Band gap
- Sr2SiS4: 4.35 eV
- RuSiTa: 0 eV
- TaSe3: 0 eV
- SnTaS2: 0 eV